Table 4. Band gap of some solids
Material	Eg (eV)
Cs2CdSn3Se8	2.16
LiEuPSe4	2.0
RuSe2	0.9
Nb2PdSe5	0